formula	band gap (experimental) [eV]
CsAu(IO3)4 (C2)	2.6
Sr(ZnSb)2 (P-3m1, polycrystal, thermal gap from the Seebeck maximum (Goldsmid-Sharp))	0.3
GaAs0.984N0.016 (F-43m, zincblende, modulated photoreflectance, 300 K)	1.2
Cd3Te1.95Se1.05 (F-43m, photoluminescence)	1.4
Zn0.954Co0.046S (P63mc, nanostructure, UV-Vis)	3.5
In0.75Ga0.25As (F-43m, band-to-band photoluminescence peak, 12 K)	0.6
Sr2CrNbO6 (Fm-3m, diffuse reflectance)	2.4
C6H6 (Pbca, lower end of the quoted range of measured gaps)	7.6
GaAs0.68P0.32 (F-43m, spectroscopic ellipsometry, 300 K)	1.8
BaHf0.057Zr0.943S3 (Pnma, diffuse reflectance)	1.9
Xe (Fm-3m, limit of the j=3/2 exciton series)	9.3
FeSi2 (Cmce, beta (orthorhombic), optical transmission, 70 K)	0.8
PbS (Fm-3m, powder, diffuse reflectance)	0.4
Ba1.25Sr0.75ZnWO6 (Fm-3m, diffuse reflectance)	3.3
HfS0.8Se1.2 (P-3m1, CdI2-type layered hexagonal, optical absorption, 300 K)	1.5
Na3PS4 (P-421c, powder, UV-vis diffuse reflectance)	4.0
PdSe2 (Pbca, film, 20 layers, puckered pentagonal layered, UV-vis absorption)	0.7
Nd2O3 (P-3m1, optical absorption edge (Prokofiev 1996))	4.7
BaY2NiO5 (Immm, photoemission and inverse photoemission)	2.3
GaSe (R3m, film, room-temperature band-edge photoluminescence, 295 K)	2.0
Al0.70Ga0.30As (F-43m, photoluminescence, 2 K)	2.1
Bi2MoO6 (Pca21, powder, Aurivillius layered, UV-Vis diffuse reflectance, 300 K)	2.7
CaMg2AlN3 (P63/mmc, powder, hexagonal layered, split Al site, diffuse reflection spectroscopy, 300 K)	3.5
InP (F-43m, film, zinc blende, photoluminescence, 300 K)	1.4